Measured properties

Q: What unit cell has been measured for NdRuAsO (P4/nmm)?
A: c = 8.29 Å.

Q: What unit cell has been measured for Cu3Sb0.6Sn0.4S4 (I-42m)?
A: a = 5.38 Å, c = 10.74 Å.

Task: give the experimental result for NbOI3 (C2).
Answer: unit cell a = 14.62 Å, b = 3.99 Å, c = 12.6 Å

Task: give the experimental result for U3Fe2Ge7 (Cmmm, 293 K).
Answer: unit cell a = 4.17 Å, b = 24.98 Å, c = 4.16 Å, 18.0 Å³ per atom

Q: What unit cell has been measured for USb (Fm-3m)?
A: a = 6.18 Å, 29.4 Å³ per atom.

Q: What unit cell has been measured for Sr2YReO6 (P21/c, powder, 295 K)?
A: a = 5.79 Å, b = 5.81 Å.

Q: What unit cell has been measured for Na3CoO3 (P-1)?
A: 13.8 Å³ per atom.

Q: What unit cell has been measured for Ba2Mn3Sb2O2 (I4/mmm)?
A: a = 4.37 Å.